PbFe2Te4
Band gap: 0.55 eV

PbTe0.5Se0.35S0.15
Band gap: 0.33 eV

Si2Sb2Te5
Band gap: 0.62 eV

Sr2Ni0.6Zn0.4TeO6
Band gap: 3.8 eV

Pb0.94Sn0.06Se0.94Te0.06
Band gap: 0.16 eV

Te
Band gap: 0.33 eV